Laboratory data

compound, source, magnetic order
"Eu5Sn2As6 (Pbam, with canted moments, by magnetometry, on a single crystal, at low temperature)", measured, antiferromagnetic